Table 2. Band gap of some solids
Material	Eg (eV)
Fe₅Si₃	0
BiFeWO₆	2.35
BaFe₂As₂	0
LaFe₄P₁₂	0
BaFe₂Se₃	0.25
CdFe₂O₄	2.3